It takes 4.1 eV to lift an electron across the forbidden gap of bismuth germanate. Ge2Ir2La has no forbidden gap: it is a metal. Cu2ZnGeS4 (orthorhombic)'s forbidden gap is about 2.1 eV. It takes about 1.88 eV to lift an electron across the forbidden gap of Cu2BaGeSe4.